- FeS (P4/nmm, tetragonal P4/nmm, 300 K): unit cell (experimental) a = 3.679 Å, c = 5.032 Å
- Nd3CoGaS7 (P63, powder): unit cell (experimental) c = 6.06 Å
- LiYO2 (P21/c): unit cell (experimental) 12.87 Å³ per atom
- CeMgSnH (Pnma, powder, TiNiSi-type hydride, Pnma setting, 298 K): unit cell (experimental) a = 8.07 Å, b = 4.474 Å, c = 9.172 Å
- SrYCuS3 (Pnma): unit cell (experimental) a = 10.184 Å, b = 3.938 Å, c = 12.943 Å
- Zn(PO3)2 (Cc, 293 K): unit cell (experimental) a = 7.635 Å, b = 7.608 Å, c = 16.335 Å
- RbHgSbSe3 (P21/c): unit cell (experimental) 30.79 Å³ per atom
- Na0.976Mn0.987Fe0.032Al0.004Ti0.001Mg0.001Si1.987O6 (C2/c): unit cell (experimental) a = 9.5 Å, b = 8.611 Å, c = 5.356 Å
- YbMoClO4 (C2/m): unit cell (experimental) a = 10.1 Å, b = 7.13 Å, c = 6.78 Å
- Cs2TlBiF6 (Fm-3m): unit cell (experimental) a = 9.727 Å, 23.01 Å³ per atom
- K(CoSe)2 (I4/mmm, powder): unit cell (experimental) a = 3.867 Å
- ErGa0.41Si1.43 (Imma, 120 K): unit cell (experimental) a = 3.965 Å, b = 4.021 Å, c = 13.424 Å
- Y1.06Mg0.94Ni4 (F-43m): unit cell (experimental) a = 7.03 Å
- Sr2CrOsO6 (R-3, powder, 298 K): unit cell (experimental) a = 5.518 Å, c = 13.5 Å
- Al2PdCl8 (P21/c): unit cell (experimental) 28.45 Å³ per atom
- NaTl (Fd-3m): unit cell (experimental) a = 7.462 Å, 25.97 Å³ per atom
- YBa2Cu3.97Li0.03O8 (Cmmm): unit cell (experimental) a = 3.867 Å
- Al8Cr5 (R3m): unit cell (experimental) a = 12.718 Å, c = 7.937 Å, 14.25 Å³ per atom
- K4In2Si8O21 (P21/c, 296 K): unit cell (experimental) 14.46 Å³ per atom
- C10H8I2N2Zn (C2/c, 100 K): unit cell (experimental) 13.98 Å³ per atom
- C6H5O (P-1, 298 K): unit cell (experimental) 9.16 Å³ per atom
- NaGeSbO5 (Pna21): unit cell (experimental) a = 13.008 Å, b = 6.433 Å, c = 10.736 Å, 14.04 Å³ per atom
- KCo2As2 (I4/mmm, powder, ThCr2Si2-type tetragonal, 295 K): unit cell (experimental) a = 3.81 Å, c = 13.563 Å
- Eu0.95Fe4Sb12 (Im-3, 100 K): unit cell (experimental) a = 9.153 Å